TlV₆S₈ is a metallic conductor, and has no band gap.

For TiS₃, the band gap is 1.07 eV.

Take the band gap of LaSF to be 2.8 eV.

Eg(Li₂PbSiS₄) = 2.51 eV.

What is the band gap of CuLaPbS₃? It is around 1.5 eV.

For CdLa₂S₄, the band gap is approximately 2.6 eV.

UPS is metallic, so its band gap is 0 eV.

Sr₃Sc₂Cu₂S₂O₅ is a wide-gap material with a band gap of about 3.14 eV.

The band gap of CdGa₂S₄ is 3.44 eV.

The conduction band of Cu₂BaGeS₄ lies 2.49 eV above its valence band.